The gap of AgSbO₃ (ilmenite) (2.4 eV) is narrower than that of PbSeO₄ (4.3 eV). The valence and conduction bands of YSeBO₂ are separated by approximately 3.45 eV. What is the gap of TmVO₄? It is 3.7 eV.